Measured properties

composition & method & unit cell \\
\hline
EuLaI4 (C2/c, 293 K) & experiment & c = 7.394 Å \\
CdC6O4N10H8 (C2/c, 193 K) & experiment & 10.58 Å³ per atom \\
K2HS2NO6 (C2/c) & experiment & 13.85 Å³ per atom \\
Pr5Co19B6 (P6/mmm) & experiment & a = 5.126 Å, c = 16.56 Å, 12.56 Å³ per atom \\
Y1.161Os4B4 (P42/ncm, tetragonal incommensurate composite, NdCo4B4-derived, 300 K) & experiment & a = 7.449 Å, c = 4.097 Å \\
Ba2TiO4 (P21/c) & experiment & 17.65 Å³ per atom \\
Gd2BiO2 (I4/mmm, powder) & experiment & c = 13.42 Å \\
C2H4OSSe (P212121, 213 K) & experiment & a = 8.194 Å, b = 8.266 Å, c = 12.954 Å \\
Cr0.8Mo0.2Si2 (P6222, 94% dense) & experiment & a = 4.468 Å, c = 6.392 Å \\
AgC6O2N3H8 (P21, 296 K) & experiment & 9.62 Å³ per atom \\
Rb2NiO2 (I4/mmm) & experiment & a = 4.166 Å, c = 13.146 Å \\
CaZrF6 (Fm-3m, powder, 295 K) & experiment & a = 8.463 Å \\
AlCuCl4 (Pna21, 293 K) & experiment & a = 12.839 Å, b = 7.646 Å, c = 6.126 Å, 25.06 Å³ per atom \\
Cr1.85Ga0.15O3 (R-3c) & experiment & a = 4.964 Å, c = 13.598 Å \\
Mg2Sn (Fm-3m, powder, cubic antifluorite, 300 K) & experiment & a = 6.765 Å \\
CH4N6 (P21/c, 293 K) & experiment & 9.62 Å³ per atom \\
NaGaSi2O6 (C2/c, 110 K) & experiment & 10.40 Å³ per atom \\
GeI4 (Pa-3) & experiment & a = 11.89 Å, 42.02 Å³ per atom \\
Cd0.93Mn0.07Te0.98Se0.02 (F-43m, zinc blende) & experiment & a = 6.464 Å \\
H4BrN (P4/nmm) & experiment & a = 5.826 Å, c = 4.136 Å, 11.70 Å³ per atom \\
InAgTe2 (I-42d) & experiment & a = 6.467 Å, c = 12.633 Å, 33.02 Å³ per atom \\
CdC4N6 (Pnnm) & experiment & a = 6.246 Å, b = 7.529 Å, c = 7.683 Å, 16.42 Å³ per atom \\
CsSmCdTe3 (Cmcm, 293 K) & experiment & a = 4.547 Å, b = 16.804 Å, c = 11.895 Å, 37.87 Å³ per atom \\
YbSbAu (P63mc) & experiment & a = 4.452 Å, c = 7.995 Å, 22.87 Å³ per atom \\